Cu0.8Ag0.2In5S8 exhibits a gap of about 1.34 eV.

What is the gap of Al0.28In1.72Se3? It is around 2.0 eV.

The accepted value for the gap of Ca₂InSbO₆ is approximately 4.5 eV.

The gap of Gd₂InSbO₇ is 2.9 eV.

What is the gap of YPtIn? It has none, as it is a metal.

The gap of Na₃InP₂ (1.37 eV) is narrower than that of Ba₂In₂O₅ (2.94 eV).

URhIn₅ has no gap: it is a metal.

The conduction band of Ga0.75In0.25Sb lies about 0.5 eV above its valence band.

The valence and conduction bands of Ba₂BiInS₅ are separated by 1.55 eV.